For K2Ti6O13, the forbidden gap is approximately 3.5 eV.

The accepted value for the forbidden gap of Eu2SiO4 is about 2.5 eV.

How wide is the forbidden gap in Ga(IO3)3? It's 3.94 eV.

$E_g$(CdLa2O2Se2) = 3.3 eV.